Cs2WO1.3Cl4.7
Bandgap: 1.35 eV

KSc(SeO3)2
Bandgap: 5.4 eV